Gd2Zr2O7 (Fd-3m, powder, 295 K) | measured | unit cell a = 10.536 Å